| Crystal | Eg (eV) |
|---|---|
| Cs2NaYI6 | 3.65 |
| Cs2SnI5.28Cl0.72 | 1.38 |